It takes about 3.41 eV to lift an electron across the band gap of NaLiZnS2.

The band gap is 2.07 eV in cesium sodium iron chloride (Cs2NaFeCl6), against 1.57 eV in Li0.2Na0.8AsSe2.

The accepted value for the band gap of Na2Te3Mo3O16 is 2.95 eV.

Na3Si17 is a metal, with no band gap.

Na2ZnSe2 is a semiconductor with a band gap of 2.9 eV.

NaCu5S3 (Eg = 0.49 eV) is a narrow-gap material.

The band gap of NaOsO3 (0.1 eV) is narrower than that of sodium beta-alumina (6.0 eV).

Zinc germanium dinitride (ZnGeN2) has a band gap of about 3.3 eV.